Table 7. Bandgap of some solids
Material	$E_g$ (eV)
Bi₂ClIO₂	1.86
SbSeI	1.7
Tl₆SeI₄	1.86
Pb0.1Cd0.9I2	2.96
TlI	2.8
BiOI	1.79